Measured properties

According to lab measurements, K2S (Fm-3m, 298 K) has a formation enthalpy of -377 kJ/mol.
In the laboratory, ThGa2 (I41/amd, 298.15 K) shows a formation enthalpy of -165 kJ/mol.
In the laboratory, BaSiF6 (R-3m) shows a formation enthalpy of -2950 kJ/mol.
In the laboratory, Co2MnGe (Fm-3m, powder, 298 K) shows a formation enthalpy of -126 kJ/mol.
In the laboratory, ZnCO3 (R-3c, powder, 298.15 K) shows a formation enthalpy of -820 kJ/mol.
In the laboratory, CsCl (Pm-3m, 298 K) shows a formation enthalpy of -447 kJ/mol.
According to lab measurements, Tl2O (R-3m, 298 K) has a formation enthalpy of -167 kJ/mol.
According to lab measurements, BaH2 (Pnma, 298.15 K) has a formation enthalpy of -190 kJ/mol.
In the laboratory, ZnSO4 (Pnma, powder) shows a formation enthalpy of -983 kJ/mol.
In the laboratory, Dy2SO2 (P-3m1, powder) shows a formation enthalpy of -1760 kJ/mol.
According to lab measurements, Co2Te3O8 (C2/c, powder, 298.15 K) has a formation enthalpy of -1510 kJ/mol.
According to lab measurements, CuTe (Pmmn, powder, 298 K) has a formation enthalpy of -23 kJ/mol.
According to lab measurements, FeAl2O4 (Fd-3m, 298.15 K) has a formation enthalpy of -1950 kJ/mol.
According to lab measurements, Co2Si (Pnma, give or take 0.021, at 298 K, by Knudsen effusion mass spectrometry) has a formation enthalpy of -123 kJ/mol.
According to lab measurements, La2Zn17 (R-3m, give or take 0.036, at 298 K, by solution calorimetry in tin) has a formation enthalpy of -473 kJ/mol.
In the laboratory, YRh (Pm-3m, powder) shows a formation enthalpy of -152 kJ/mol.
According to lab measurements, MnS (Fm-3m, 298 K) has a formation enthalpy of -214 kJ/mol.
According to lab measurements, Cu2Cl2O (Fddd, 298 K) has a formation enthalpy of -385 kJ/mol.
In the laboratory, GdFeO3 (Pnma) shows a formation enthalpy of -1370 kJ/mol.
In the laboratory, Ag8SiTe6 (F-43m) shows a formation enthalpy of -229 kJ/mol.
According to lab measurements, NiO (Fm-3m, powder) has a formation enthalpy of -240 kJ/mol.
According to lab measurements, BeO (P63mc, 298 K) has a formation enthalpy of -609 kJ/mol.
In the laboratory, ThO2 (Fm-3m, 298.15 K) shows a formation enthalpy of -1230 kJ/mol.
In the laboratory, RbI (Fm-3m, 298 K) shows a formation enthalpy of -331 kJ/mol.
In the laboratory, Cs2NaLaCl6 (Fm-3m, ideal cryolite (elpasolite), cubic, 298 K) shows a formation enthalpy of -2390 kJ/mol.
In the laboratory, Pd3Pb (Pm-3m, give or take 0.032, by direct synthesis calorimetry) shows a formation enthalpy of -118 kJ/mol.
According to lab measurements, Nb5Ga3 (I4/mcm, give or take 0.018, by direct synthesis calorimetry) has a formation enthalpy of -212 kJ/mol.
According to lab measurements, YbNi3 (R-3m) has a formation enthalpy of -104 kJ/mol.
In the laboratory, Pd16S7 (I-43m, give or take 0.016, at 298 K, by high-temperature mixing calorimetry) shows a formation enthalpy of -579 kJ/mol.
According to lab measurements, Pr2O3 (P-3m1, powder, 298 K) has a formation enthalpy of -1810 kJ/mol.
In the laboratory, PrO2 (Fm-3m, powder) shows a formation enthalpy of -959 kJ/mol.
In the laboratory, YbNi5 (P6/mmm) shows a formation enthalpy of -125 kJ/mol.